What is the forbidden gap of B2Ir3Th? It has none, as it is a metal.

LaPt2B2C is a metal, with no forbidden gap.

Ni3B is a metallic conductor, and has no forbidden gap.

Cr2B5 has no forbidden gap: it is a metal.

What is the forbidden gap of B2O3? It is 9.0 eV.

$E_g$(Bi(BO2)3) = 4.55 eV.

Mg10Ir19B16 is a metal, with no forbidden gap.

What is the forbidden gap of Ru7B3? It has none, as it is a metal.

How wide is the forbidden gap in BPS4? It's about 3.3 eV.

The accepted value for the forbidden gap of BaBiBS4 is approximately 2.34 eV.